Table 4. Bandgap of some solids
Material	Eg (eV)
Li6PS5I	3.91
Pb19As26S58	1.59
Ni0.3333TiS2	0
CaS	4.4
NaSn0.5Fe0.5S2	1.5
FeAsS	0.78